| Material | Band gap (eV) |
|---|---|
| copper germanium selenide (Cu₂GeSe₃) | 0.78 |
| RuGe | 0.15 |